Reported measurements

Experiment gives NiGa2S4 (P-3m1, trigonal layered) a highest zone-centre phonon of 450 cm⁻¹.
Experiment gives AgBi(PSe3)2 (R-3, 300 K) a highest zone-centre phonon of 461 cm⁻¹.
Experiment gives K3NaCr2O8 (P-3m1, powder, 297 K) a highest zone-centre phonon of 943.5 cm⁻¹.
Experiment gives CuI (F-43m, 300 K) a highest zone-centre phonon of 126 cm⁻¹.
Experiments find that GaAs0.76P0.24 (F-43m) has a highest zone-centre phonon of 357.5 cm⁻¹.
Experiments find that MnCo2O4 (Fd-3m, powder, cubic spinel) has a highest zone-centre phonon of 660 cm⁻¹.
Experiment gives Sr2NiTeO6 (C2/m, powder) a highest zone-centre phonon of 762 cm⁻¹.
Experiments find that LiH (Fm-3m) has a highest zone-centre phonon of 592.4 cm⁻¹.
Experiment gives ZrV2O7 (Pa-3, powder, 295 K) a highest zone-centre phonon of 1023 cm⁻¹.
Experiments find that Ni3S2 (R32) has a highest zone-centre phonon of 351 cm⁻¹.
Experiments find that GaS (R-3m, film, 3R rhombohedral R-3m) has a highest zone-centre phonon of 362 cm⁻¹.
Experiments find that Ge0.868Sn0.132 (Fd-3m, diamond-type random alloy) has a highest zone-centre phonon of 291.9 cm⁻¹.